Re6S8Br2 (E_g = 1.7 eV) is a semiconductor.

Going from Cs2InAgBr6 to RbBr, the band gap rises from 2.36 eV to 7.4 eV.

The band gap of RbZn2BBr2O3 is around 5.79 eV.

Hg2TeBr3 is known to have a band gap of 2.03 eV.

What is the band gap of LuBi? It has none, as it is a metal.